The band gap of CdS (wurtzite) is 2.42 eV.

PtSbS is a metal (E_g = 0 eV).